Band gap
- FeCr2O4: 2.5 eV
- Y3Ga5O12: 6.6 eV
- NaYbO2: 4.5 eV
- Bi12TiO20: 3.1 eV